| Compound | Eg (eV) |
|---|---|
| tetratitanium heptoxide | 0.25 |
| Ca₃Ti₂O₇ | 3.94 |
| titanium disilicide (TiSi₂) | 0 |
| Fe₁₀Ti₁₀O₃₅ | 2.5 |